| Material | Eg (eV) |
|---|---|
| RbBr | 7.4 |
| Rb2TeBr6 | 2.19 |